Band gap
- Ni₂Mo₃O₈: 1.7 eV
- Si₄Al₂O₂N₆: 6.2 eV